Take the band gap of Cd3P2 to be about 0.55 eV.

The band gap in FePSe3 amounts to approximately 1.3 eV.

For Cs4GeP4Se12, the band gap is approximately 2.0 eV.

RuPAs's band gap is 0.8 eV.

What is the band gap of Cs4GeP4S12? It is 3.1 eV.

For Cd2P3I, $E_g$ = 1.74 eV.

Mo4P3 is a metal, with no band gap.

$E_g$(Ag6Ge10P12) = 0.76 eV.

PuP has no band gap: it is a metal.

CoPS has a band gap of 0.4 eV.